The accepted value for the forbidden gap of Y4GaSbS9 is about 2.06 eV.

Y3Pt4Ge13 is metallic, so its forbidden gap is 0 eV.

For Bi2YO4Cl, the forbidden gap is 2.5 eV.

What is the forbidden gap of SrY2S4? It is around 3.1 eV.

Y3GaO6 has a forbidden gap of around 5.49 eV.

Y2InSbO7 is known to have a forbidden gap of about 2.62 eV.